Cd0.908Zn0.092Te
Energy gap: 1.56 eV

Mn₃TeO₆
Energy gap: 2.6 eV

ZrTe₅
Energy gap: 0.07 eV

Ba₃Ge₂O₄Te₃
Energy gap: 2.08 eV

CsZnPrTe₃
Energy gap: 2.12 eV

Ca₂CdTeO₆
Energy gap: 3.9 eV